For Cs2Sn0.25Ti0.75Br6, the energy gap is about 1.81 eV. Another example is CsCl, with an energy gap of 8.3 eV. For CsI, $E_g$ = 6.2 eV. CsNdNb₂O₇ has a 3.64 eV energy gap. CsLi0.2W1.8O6 exhibits an energy gap of about 3.5 eV. CsEuAsS₃ is known to have an energy gap of approximately 2.0 eV.